formula, source, band gap [eV]
"Zn3P2 (P42/nmc, 300 K)", measured, 1.51